The valence and conduction bands of CdSiAs2 are separated by around 1.55 eV.

CdIn2Se4 (α) is a semiconductor with a gap of 1.51 eV.

Cu2CdGeSe4 is known to have a gap of 1.2 eV.

E_g(Li2CdSiS4) = 3.76 eV.

The valence and conduction bands of Pb0.1Cd0.9I2 are separated by around 2.96 eV.

E_g(Cd0.277Hg0.723Te) = 0.2 eV.

Cd4HgTe5 exhibits a gap of 1.05 eV.

CdSe is characterized by a gap of about 1.74 eV.

The accepted value for the gap of CdLa2O2Se2 is 3.3 eV.

How wide is the gap in ZnCdSe2? It's about 2.1 eV.